| formula | unit cell, experimental |
|---|---|
| CH3O3N3 (P43212, 100 K) | a = 4.871 Å, c = 32.266 Å, 9.57 Å³ per atom |
| Er(FeGe)2 (I4/mmm) | a = 3.932 Å, c = 10.417 Å |
| B3Pb3NO10 (Pnma, 293 K) | a = 10.348 Å, b = 7.891 Å, c = 11.212 Å, 13.46 Å³ per atom |
| Gd6FeBi2 (P-62m, 250 K) | a = 8.356 Å, c = 4.235 Å, 28.46 Å³ per atom |
| Ca3Si4Ir4 (I-43m) | a = 7.417 Å, 18.55 Å³ per atom |
| PbSe0.224S0.776 (Fm-3m) | a = 5.981 Å |
| Mn1.5Cd1.5TeO6 (R-3, corundum-related trigonal, Mn/Cd disordered, hexagonal setting, 2 K) | a = 8.99 Å |
| Al2O3 (R-3c) | a = 4.761 Å, c = 12.994 Å, 8.50 Å³ per atom |
| C4SO2 (Pca21) | a = 14.136 Å, b = 5.998 Å, c = 9.688 Å, 14.67 Å³ per atom |
| BaSm2Te4 (Pnma) | a = 13.688 Å, b = 4.515 Å, c = 16.343 Å, 36.07 Å³ per atom |
| FeMo3S4 (P-1) | 16.79 Å³ per atom |
| AsS3N2F15 (P21/c, 100 K) | 14.94 Å³ per atom |